Some typical values of the band gap are 2.5 eV for Al2Te3, 4.39 eV for CuAlBr3Cl, 0 eV for ZrAl, 9.0 eV for BeAl2O4, 8.1 eV for AlPO4, 1.6 eV for AlSb, 0 eV for Al6Re, 0.65 eV for Ca3AlSb3, 7.52 eV for BaAlBO3F2 and 6.5 eV for Y3Al5O12.